Some typical values of the band gap are 0.81 eV for C₂₈H₂₀F₄N₆, 3.34 eV for Pb₂TiOF(SeO₃)₂Cl, 2.7 eV for BaSF and 0 eV for iron arsenide (FeAs).